Cu₂CdGeS₄ is a semiconductor. Its gap is around 2.05 eV.

ScCuS₂ is a semiconductor with a gap of approximately 2.05 eV.